Experiment gives SrAlH5 (Pbcm) a unit cell of a = 4.623 Å, b = 12.621 Å, c = 5.032 Å, 10.49 Å³ per atom. Experiment gives HfTe2Cl12 (R-3c) a unit cell of a = 11.306 Å, c = 70.891 Å, 29.07 Å³ per atom.